Values from experiment

formula	shear modulus (measured) [GPa]
BaZrO3 (Pm-3m, polycrystal, 96% dense, 298 K)	97.2
Fe0.968Co3.032 (Im-3m)	81.47
ZnS (F-43m)	30.9
Y2O3 (Ia-3, 295 K)	66.3